The band gap of CsPbBr0.9Cl2.1 is around 2.72 eV.

Cs2Sn0.25Ti0.75Br6's band gap is around 1.81 eV.

Lanthanum oxide bromide has a 5.35 eV band gap.

The band gap of Hg3AsS4Br is 2.43 eV.

KPb2Br5's band gap is 4.12 eV.

The accepted value for the band gap of Rb2CuCl2Br2 is around 1.88 eV.

CsSnCl0.3Br2.7 is characterized by a band gap of approximately 1.87 eV.

Cesium bromide exhibits a band gap of 7.3 eV.

Going from BiOBr0.125I0.875 to bismuth sulfobromide, the band gap rises from 1.75 eV to 1.88 eV.